Reported measurements

compound	value (lab-measured) [10^-3 GPa^-1]
CoPdO2 (R-3m, along a, 300 K): Linear compressibility of the in-plane a axis, -(1/a)(da/dP), approximate average from ambient pressure to 9.9 GPa at room temperature; positive means a shrinks under hydrostatic pressure	1.7